Consider Zr2.86N3.52O0.48, which has a band gap of 1.75 eV.

The valence and conduction bands of ZrIrSb are separated by approximately 1.9 eV.

For ZrSi, the band gap is zero.

Ga3Zr5 has no band gap: it is a metal.

The band gap of Zr3Al is 0 eV, as it is metallic.

Zr2Fe is metallic, so its band gap is 0 eV.

$E_g$(BaHf0.54Zr0.46S3) = 1.94 eV.

RbCuZrSe3 ($E_g$ = 0.95 eV) is a semiconductor.

ZrNi2Al has a band gap of 0 eV. It is a metal.

Another example is Ba4Hf1.056Zr2.944S12, with a band gap of 1.88 eV.